| Material | Bandgap (eV) |
|---|---|
| CoSbS | 0.69 |
| HfS1.66Se0.34 | 1.73 |
| Mg₂SnS₄ | 2.05 |
| CdGa₂S₂Se₂ | 2.67 |
| NiNb₃S₆ | 0 |
| SnS1.62Se0.38 | 1.79 |
| ZnYb₂S₄ | 2.5 |
| GaS | 2.5 |
| Pb₄SCl₆ | 2.5 |
| InPS₄ | 3.44 |